- Y4FeGa12 (Im-3m, on flux-grown crystals): Curie temperature (measured) 36 K
- Mn2In2O7 (Fd-3m, roughly, from the spontaneous magnetisation): Curie temperature (measured) 121 K
- GdSiRu (P4/nmm, of the Gd moments, by magnetic measurements, for Gd): Curie temperature (measured) 85 K